| Crystal | Gap (eV) |
|---|---|
| Ti2CuS4 | 0 |
| barium titanium trisulfide | 0.3 |